composition	elastic constant C22 (measured) [GPa]
SnSe (Pnma)	60
KNO3 (Pnma)	37
CsCSN (Pnma)	21